Bandgap
- Pt2Y: 0 eV
- Pt3In2: 0 eV
- potassium hexaiodoplatinate(IV): 1.36 eV
- PuRh2: 0 eV